NaNO3 (R-3c, by ultrasonic pulse echo, on a single crystal) by measurement -> elastic constant C13 18 GPa
NbSi2 (P6222) by measurement -> elastic constant C13 88.3 GPa